The bandgap is 2.27 eV for bismuth zirconate (Bi₂Zr₂O₇), 1.81 eV for Bi₄ClI₃O₄, 1.8 eV for MgBi₂O₆, 1.93 eV for SrBi₂O₆, 3.25 eV for bismuth silicon oxide, 2.79 eV for LaBi₂ClO₄, 3.3 eV for BBN (BaBi₂Nb₂O₉), 2.49 eV for Cs3Bi1.34Sb0.66Br9, 2.47 eV for Cs3Bi0.4Sb1.6Br9 and 1.81 eV for TlBiP₂S₆.